The band gap is 1.6 eV in ZnSnP14, against 0.58 eV in RbZn4As3. ZnAs is a semiconductor whose band gap is 0.9 eV. Cu2ZnSn0.1Ge0.9S4 and Sr2ZnMoO6 have band gaps of 2.2 and 2.7 eV, respectively. LiZnPS4 is characterized by a band gap of 3.38 eV.